Measured properties

BHO2 (P21/c) by measurement -> melting point 474 K
LaCrO3 (Pm-3m) by measurement -> melting point 2783 K
CsCuPSe3 (P21/c, powder) by measurement -> melting point 943 K
Se (P3121) by measurement -> melting point 494 K
CsCSeN (Pnma, powder) by measurement -> melting point 497 K
LaCd (Pm-3m) by measurement -> melting point 1219 K
CaMg(SiO3)2 (C2/c) by measurement -> melting point 1665 K
SF4 (P212121) by measurement -> melting point 152 K
InBr (Cmcm) by measurement -> melting point 558 K
Ta (Im-3m) by measurement -> melting point 3287 K
GdCd (Pm-3m) by measurement -> melting point 1420 K
SiS2 (Ibam) by measurement -> melting point 1363 K